Table 5. Band gap of some solids
Material	Eg (eV)
Cs2In2Cl6	3.0
Cs2SnI5.28Cl0.72	1.38
CsZnErSe3	2.63
caesium antimonide	1.6
CsTaWO6	3.5
Cs2HgGe3S8	3.27